Sn4As3 has no band gap: it is a metal. Lead tin fluoride possesses a band gap of about 3.5 eV. The band gap in SnBi2S4 amounts to 0.54 eV. K2Hg3Sn2S8 is known to have a band gap of approximately 2.4 eV. SrZnSnSe4 is known to have a band gap of 2.14 eV. SnS0.8Se1.2 exhibits a band gap of 1.53 eV. BiSnSbO6 is a semiconductor whose band gap is 2.83 eV. With a band gap of 2.44 eV, Cs2SnS14 is a semiconductor. The conduction band of NaSn0.5Fe0.5S2 lies around 1.5 eV above its valence band. Tl2SnSe3 possesses a band gap of 1.3 eV.